| formula | magnetic order, measured |
|---|---|
| HoSiIr (Pnma, by magnetic measurements, on a polycrystal, at low temperature) | antiferromagnetic |